compound	value (measured) [H atoms per V2O5 formula unit]
V2O5 (Pmmn, powder): Upper limit of hydrogen content x in HxV2O5 (H absorbed into the lattice, not substituted for O) for the orthorhombic alpha phase alone; from this x upward a second orthorhombic phase, beta, appears	0.4